La2SnSe5 exhibits a bandgap of 1.65 eV. La2Se3 ($E_g$ = 2.3 eV) is a semiconductor. K3Rb3Zn4Sn3Se13 has a 2.6 eV bandgap. The bandgap in CuGa0.75In0.25Se2 amounts to around 1.46 eV. GaSe0.7Te0.3 ($E_g$ = 1.79 eV) is a semiconductor. Ba2Mo15Se19 has no bandgap: it is a metal.